Table 9. Energy gap of some solids
Material	Eg (eV)
CaS	4.4
Cu2GeS2.4Se0.6	1.57
Y6Si2.5S14	2.4
CsEuAsS₃	2.0
Y₂S₃	2.58
ZrS	0